| Compound | $E_g$ (eV) |
|---|---|
| AgGaGeS₄ | 2.8 |
| Ag₆PS₅Br | 1.95 |
| SrZnSnS₄ | 2.83 |
| Li₂TeS₃ | 1.95 |
| HgGaInS₄ | 2.41 |
| Hg₃S₂Cl₂ | 2.56 |
| TlS | 0.9 |
| ZnTm₂S₄ | 3.6 |
| Cu0.65Ga0.615Ge0.375S2 | 2.36 |
| LaS | 0 |